Ni has no band gap: it is a metal. What is the band gap of Ni₃CuN? It has none, as it is a metal. How wide is the band gap in Mg₂NiH₄? It's about 1.68 eV. NiSbS is a metal, with no band gap.